For Sr(SbO₃)₂, Eg = 5.0 eV.

Sr₂V₂Se₃O₁₃ has a wider band gap (2.96 eV) than Sr₂CaMoO₆ (2.7 eV).

SrNb₂O₆ is a wide-gap material with a band gap of 4.18 eV.